For CuBiSeCl2, the band gap is 1.33 eV.

What is the band gap of Bi1.5Sb0.5Te1.7Se1.3? It is approximately 0.24 eV.

The valence and conduction bands of Bi2ClIO2 are separated by 1.86 eV.

PbBi4Te7's band gap is approximately 0.2 eV.

Ca4Bi6O13 is a semiconductor. Its band gap is about 2.82 eV.

Consider AgBi3S5, which has a band gap of 0.6 eV.